KH₃(SeO₃)₂ has a wider band gap (4.88 eV) than AgInGeSe₄ (1.58 eV).

What is the band gap of GeS0.39Se0.61? It is around 1.33 eV.

The valence and conduction bands of Cu₃SbSe₃ are separated by approximately 0.95 eV.